Measured properties

## LuPO4 (I41/amd)
Experimental results
unit cell: a = 6.783 Å, c = 5.947 Å, 11.40 Å³ per atom

## Cr4Cu3P6O24 (P-1)
Experimental results
unit cell: 10.67 Å³ per atom

## PrSeF (P4/nmm, powder)
Experimental results
unit cell: a = 4.05 Å

## RbMnSb (P4/nmm)
Experimental results
unit cell: a = 4.733 Å, c = 8.464 Å, 31.60 Å³ per atom

## Na2MgC2O6 (R-3)
Experimental results
unit cell: a = 4.946 Å, c = 16.422 Å, 10.54 Å³ per atom

## Cu0.2Bi2Te2Se (R-3m, doped, rhombohedral tetradymite-type, Cu intercalated, hexagonal setting)
Experimental results
unit cell: c = 30.08 Å

## Ba3Lu2O5Cl2 (I4/mmm, 200 K)
Experimental results
unit cell: a = 4.338 Å, c = 24.511 Å

## Cs6InAs3 (P21/m)
Experimental results
unit cell: 39.83 Å³ per atom

## H5C4N3O2 (Fdd2, 120 K)
Experimental results
unit cell: a = 19.782 Å, b = 22.36 Å, c = 4.691 Å, 9.26 Å³ per atom

## Ba2LaTaCu2O8 (P4/mmm)
Experimental results
unit cell: a = 3.967 Å, c = 12.052 Å, 13.55 Å³ per atom

## Mn0.99Cu1.02As0.99 (P4/nmm)
Experimental results
unit cell: a = 3.797 Å, c = 6.346 Å

## YCo4.5Fe0.5 (P6/mmm)
Experimental results
unit cell: a = 4.94 Å, c = 3.99 Å